Zn₂In₂O₅ has a 2.9 eV band gap. Zn₄In₂S₇'s band gap is 2.79 eV. CeZn is a metallic conductor, and has no band gap. Consider zinc orthotitanate (Zn₂TiO₄), which has a band gap of around 3.44 eV. Eg(zinc oxide (ZnO)) = 3.35 eV. The band gap of zinc gallium selenide (ZnGa₂Se₄) (2.2 eV) is narrower than that of Sr2Ni0.2Zn0.8TeO6 (4.05 eV). Another example is zinc rhodate (ZnRh₂O₄), with a band gap of about 2.2 eV. The accepted value for the band gap of Zn0.5Mg0.5Ga2O4 is 4.75 eV. What is the band gap of ZnAg? It has none, as it is a metal.